[measured] ScOF (P21/c): unit cell = 11.46 Å³ per atom
[measured] MnAg4Sb2S6 (P21/c): unit cell = 21.18 Å³ per atom
[measured] LaPt3P (P4/nmm, powder, tetragonal antiperovskite, 300 K): unit cell = a = 5.76 Å, c = 5.474 Å
[measured] VSO5 (Pnma, 292 K): unit cell = a = 7.376 Å, b = 6.269 Å, c = 7.082 Å, 11.70 Å³ per atom
[measured] Mn2Au (I4/mmm): unit cell = a = 3.328 Å, c = 8.539 Å, 15.76 Å³ per atom
[measured] Hg2SiTe4 (I-4, powder, 293 K): unit cell = a = 6.047 Å, c = 12.012 Å
[measured] LuCd4B3O10 (Cm, 293 K): unit cell = 11.77 Å³ per atom
[measured] H9C6NO3 (Pna21, 203 K): unit cell = a = 20.88 Å, b = 3.928 Å, c = 8.61 Å, 9.29 Å³ per atom
[measured] Ce3Ni2B2N3 (I4/mmm): unit cell = a = 3.582 Å, c = 20.283 Å, 13.01 Å³ per atom
[measured] TbH7C6N2O8 (P21/c, 293 K): unit cell = 10.14 Å³ per atom
[measured] H6C3SN (P21/c, 293 K): unit cell = 9.41 Å³ per atom
[measured] NaSi (C2/c, 293 K): unit cell = a = 12.154 Å, b = 6.545 Å, c = 11.132 Å